| Material | Eg (eV) |
|---|---|
| Hg3S2I2 | 2.25 |
| UPS | 0 |
| Cu0.88Ga0.815Ge0.17S2 | 2.15 |
| GdScS3 | 2.1 |